The band gap in Rb3Sb amounts to 1.0 eV. Rb has a band gap of 0 eV. It is a metal. RbTaN2 is known to have a band gap of around 2.5 eV. Rb3Na(MoO4)2 is a wide-gap material whose band gap is around 4.84 eV. Rb2Sn4S9's band gap is 2.56 eV. RbAuCl4 is a semiconductor. Its band gap is approximately 2.37 eV. PuC has no band gap: it is a metal. For PuP, the band gap is zero. Pu has a band gap of 0 eV. It is a metal. How wide is the band gap in PtS2? It's 0.95 eV.